Values from experiment

YCo2 (Fd-3m): Approximate applied magnetic field at which YCo2 switches from its paramagnetic ground state (no ordered Co moment) to the state with parallel Co moments (metamagnetic transition); a positive field means the ferromagnetic state lies higher in energy at zero field | experimental | value 70 T
LiCrTe2 (P-3m1, 5 K): Approximate critical field (mu0 H, applied along c, at 5 K) of the metamagnetic transition that turns the antiparallel stacking of ferromagnetic (0001) Cr planes, the zero-field ground state, into the all-parallel ferromagnetic state | experimental | value 2.5 T